Table 3. Energy gap of some solids
Material	Eg (eV)
ZnTe	2.26
NaTePO5	3.83
SrGa2Te4	0.93
AgPbBiTe3	0.28